Experimental results

CdS (P63mc, powder): Slope of lattice constant c with CdS content in wurtzite (Cd,Zn)S, linear over the whole range; positive means c grows with Cd, so c shrinks by this much for each 1% of Cd replaced by Zn by measurement -> value 0.004555 A per mol% CdS